What is the gap of K2Hg6S7? It is 1.51 eV. Na0.35K0.65AsSe2 is a semiconductor whose gap is approximately 2.01 eV. KZrCuS3 possesses a gap of about 1.4 eV. Potassium bromide possesses a gap of about 7.4 eV.